Experimental results

composition & method & value [J/mol] \\
\hline
CdS (P63mc, powder): Enthalpy of the zinc blende to wurtzite transition of CdS, H(wurtzite) minus H(zinc blende); positive means zinc blende is lower in enthalpy; uncertainty 50 J/mol & experiment & 550 \\
Cr2CoO4 (Fd-3m, powder, 1373 K): Excess Gibbs energy of mixing of CoCr2O4 and MnCr2O4 at the equimolar composition and 1100 °C, per mole of spinel, approximate, stated as the amount by which the measurement exceeds an almost ideal cation-distribution estimate (positive: mixing less favourable than ideal) & experiment & 900 \\